| Material | Energy gap (eV) |
|---|---|
| Ti₇₀Nb₃₀ | 0 |
| NbC0.5 | 0 |
| NdSe | 0 |
| Lu0.5Nd0.5VO4 | 3.65 |